Another example is LiZnAs, with a band gap of approximately 1.51 eV. The valence and conduction bands of Cu2.03Zn1.04Ge0.66Si0.31Se4 are separated by 1.47 eV.